As measured, BH6C6BrO2 (P-1, 108 K) is found to have a unit cell of 11.61 Å³ per atom.
As measured, KMgH3N2 (Pnma, 298 K) is found to have a unit cell of a = 9.35 Å, b = 3.663 Å, c = 9.89 Å, 12.10 Å³ per atom.